Laboratory data

| composition | ordered moment [μB], lab-measured |
|---|---|
| Y(Fe2Ge)2 (Pnnm, polycrystal, for Fe, 1.5 K) | 0.63 |
| Ca4IrO6 (R-3c, taking the moments' arrangement from a calculation, at 4 K, by neutron diffraction, on a powder, for Ir) | 0.42 |
| HoCdCu4 (F-43m, powder, cubic C15b, for Ho, 4 K) | 9.5 |
| Yb2Ti2O7 (Fd-3m, powder, for Yb) | 0.87 |